With a band gap of about 5.1 eV, cadmium metasilicate (CdSiO3) is an insulator.

Going from Fe2SiSe4 to distrontium magnesium disilicate, the band gap rises from 0.66 eV to 7.0 eV.

The band gap of Ge0.8Si0.2 (0.86 eV) is narrower than that of Si6O3H6 (2.6 eV).

What is the band gap of CeCo2Si2? It has none, as it is a metal.